For Sn2SbS2I3, Eg = 1.5 eV. Another example is Bi4O5I2, with a bandgap of 2.18 eV. With a bandgap of 2.3 eV, SbI3 is a semiconductor. With a bandgap of 1.86 eV, Tl6SeI4 is a semiconductor. Take the bandgap of CsI to be 6.2 eV. AgBiI4 has a bandgap of 1.72 eV.